Measured properties

When TiO (C2/m) is measured, the unit cell is a = 9.34 Å.
Researchers measured Mg(IO3)2 (P21) and found that its unit cell is a = 10.952 Å, b = 5.117 Å, c = 10.959 Å.
When TcCl4 (Pbca) is measured, the unit cell is a = 6.03 Å, b = 11.65 Å, c = 14.06 Å, 24.69 Å³ per atom.
Researchers measured Ba2Ni7F18 (P-1) and found that its unit cell is a = 6.937 Å, b = 7.229 Å, c = 7.456 Å.
Researchers measured C5H6O4N2 (P21/c, 213 K) and found that its unit cell is 10.47 Å³ per atom.
When C12Br10O (P-1, 100 K) is measured, the unit cell is 20.59 Å³ per atom.
Researchers measured Cs2PoI6 (Fm-3m) and found that its unit cell is a = 11.79 Å.
Researchers measured C6H2B2Cl2O4 (P-1, 100 K) and found that its unit cell is a = 4.411 Å, b = 6.761 Å, c = 7.515 Å.
Researchers measured TlSbO3 (R-3, powder) and found that its unit cell is a = 5.315 Å, c = 21.514 Å.
When Cs2K4Fe2O5 (C2/m) is measured, the unit cell is 21.66 Å³ per atom.
When Rb3BAs2 (C2/c) is measured, the unit cell is 34.62 Å³ per atom.
When H6C5O3 (P212121, 240 K) is measured, the unit cell is a = 5.41 Å, b = 7.52 Å, c = 13.18 Å, 9.58 Å³ per atom.
When Sr2Ni0.8Zn0.2TeO6 (C2/m) is measured, the unit cell is c = 5.627 Å.
Researchers measured CeGa8Pd3 (R-3m, 293 K) and found that its unit cell is a = 12.006 Å, c = 14.707 Å, 17.00 Å³ per atom.
Researchers measured TaCrGa (P63/mmc) and found that its unit cell is a = 4.963 Å.
Researchers measured Co0.95Cu0.05Cr2O4 (Fd-3m, nanostructure) and found that its unit cell is a = 8.321 Å.
When EuRh2As2 (I4/mmm, tetragonal ThCr2Si2 type, 298 K) is measured, the unit cell is a = 4.075 Å, c = 11.295 Å.
Researchers measured ZnCr2O4 (Fd-3m, powder, cubic spinel, 300 K) and found that its unit cell is a = 8.328 Å.
When SrRh2B2 (Fddd) is measured, the unit cell is b = 9.399 Å.
When C26H12Br4GaO2S12 (C2/c, 293.1 K) is measured, the unit cell is a = 39.48 Å, b = 6.998 Å, c = 13.118 Å.
When Sr2Bi2Se3O2 (P21/c, 295 K) is measured, the unit cell is 24.33 Å³ per atom.
Researchers measured BaNdFe2O5 (Pmc21) and found that its unit cell is a = 3.92 Å, b = 7.641 Å, c = 8.003 Å, 13.32 Å³ per atom.
Researchers measured Sm2Ga9NiGe2 (P4/nmm, 298 K) and found that its unit cell is a = 5.908 Å, c = 14.919 Å, 18.60 Å³ per atom.
When Cs3Sb2Br4.5I4.5 (P-3m1) is measured, the unit cell is a = 8.195 Å, c = 10.037 Å.